Band gap
- La: 0 eV
- LaCrO3: 3.21 eV
- Ir3La7: 0 eV
- La5As2S9Cl3: 2.87 eV
- La2CrO6: 2.39 eV
- LaSi5: 0 eV